The band gap is 3.22 eV for Ti0.9688V0.0312O2, 2.8 eV for In2O3, 2.17 eV for LaBiFe2O6, 0.88 eV for NbO2, 3.29 eV for TmCrO3, 4.02 eV for Ca2Sb2O7, 8.1 eV for AlPO4, 1.35 eV for HoMnO3, 0 eV for RuO2 and 3.16 eV for Ti0.997V0.003O2.